For Ni3ZnN, the bandgap is zero.

Li3N is a semiconductor with a bandgap of 2.2 eV.

Na2HC3N3O3 is known to have a bandgap of approximately 5.06 eV.

Consider Al23O27N5, which has a bandgap of 6.2 eV.

YN is a semiconductor whose bandgap is about 1.5 eV.

The bandgap in Li3AlN2 amounts to approximately 4.4 eV.

Li0.8Zn0.2Ge1.8Ga0.2N3 (Eg = 3.54 eV) is a wide-gap material.

RbTaN2 (Eg = 2.5 eV) is a semiconductor.

UN has no bandgap: it is a metal.

Mo2N has no bandgap: it is a metal.